Experimental results

CeSiO4 (I41/amd, powder, zircon, 300 K) | experimental | bulk modulus 171 GPa